Reported measurements

compound & method & unit cell \\
\hline
Ba3(PO4)2 (R-3m, powder, trigonal, hexagonal setting) & experiment & a = 5.611 Å, c = 21.023 Å \\
NaLiSiB3HO8 (P21/c, 298 K) & experiment & 9.90 Å³ per atom \\
Sr3Ti2O7 (I4/mmm, film, 50 nm) & experiment & c = 20.41 Å \\
Ba2YTaO6 (Fm-3m, powder) & experiment & a = 8.423 Å \\
Gd3SbO3 (C2/m, 293 K) & experiment & a = 13.272 Å, b = 3.897 Å, c = 11.878 Å \\
Pr2B3Cl (P63/mmc) & experiment & a = 3.89 Å, c = 15.387 Å, 16.80 Å³ per atom \\
Y5Si1.51Ge1.49 (P63/mcm) & experiment & a = 8.468 Å, c = 6.372 Å \\
SrFeF5 (P21/c) & experiment & 13.46 Å³ per atom \\
GdNiAl3 (Pnma, powder, orthorhombic YNiAl3-type, Pnma setting, 300 K) & experiment & a = 8.165 Å, b = 4.069 Å, c = 10.665 Å \\
EuS2 (P21/c, 293 K) & experiment & a = 7.944 Å \\
SrV3O7 (Pmmn, 250 K) & experiment & a = 5.296 Å, b = 10.534 Å, c = 5.301 Å, 13.44 Å³ per atom \\
LaFePO (P4/nmm, powder, tetragonal ZrCuSiAs-type, 300 K) & experiment & a = 3.965 Å, c = 8.519 Å \\